The bandgap of WSe2 is approximately 1.2 eV. Cu2WS4 (E_g = 2.1 eV) is a semiconductor. The valence and conduction bands of Sr3V2O8 are separated by 3.75 eV. ErV2BiO8 is a semiconductor whose bandgap is around 2.63 eV. Na2CaV4O12 is characterized by a bandgap of 2.92 eV. It takes around 2.67 eV to lift an electron across the bandgap of Ca2V2O7. Take the bandgap of Cu3V2O8 to be around 2.0 eV. RbVO3 is characterized by a bandgap of 3.1 eV. Consider LiMgVO4, which has a bandgap of 3.43 eV. The bandgap of ScV6Sn6 is 0 eV, as it is metallic.